Measured properties

[lab-measured] BiSe (P-3m1, powder, trigonal layered, 300 K): unit cell = a = 4.206 Å, c = 22.892 Å
[lab-measured] NdB2Rh3 (P6/mmm, polycrystal): unit cell = a = 5.442 Å, c = 3.114 Å